Laboratory data

As measured, SmCoAsO (P4/nmm, roughly, of the Co moments, antiferromagnetic below 42 K, by magnetisation measurements, on a polycrystal, for Co) is found to have a Curie temperature of 70 K.

B2CU (R-3m, roughly, by magnetic and thermal measurements, on a polycrystal) was studied experimentally, and its Curie temperature equals 75 K.

Ga4Fe3 (C2/m, into a ferromagnetic phase that lasts down to 360 K, from the magnetisation, on a polycrystal) was studied experimentally, and its Curie temperature equals 420 K.

As measured, Ba2CoUO6 (Fm-3m, of the Co moments, by magnetic susceptibility and specific heat, on a polycrystal, for Co) is found to have a Curie temperature of 9.1 K.

As measured, AlCuTb (P-62m, by magnetometry) is found to have a Curie temperature of 52 K.

As measured, FePd (P4/mmm) is found to have a Curie temperature of 757 K.

As measured, Ca2NiOsO6 (P21/c) is found to have a Curie temperature of 175 K.

As measured, Ca2FeReO6 (P21/c, by thermogravimetry, on a polycrystal) is found to have a Curie temperature of 539 K.

As measured, Cr5S6 (P-31c, where ferrimagnetic order sets in, from magnetisation curves) is found to have a Curie temperature of 305 K.